Table 8. Forbidden gap of some solids
Material	E_g (eV)
lanthanum sulfofluoride (LaSF)	2.8
cerium fluorosulfide (CeSF)	2.08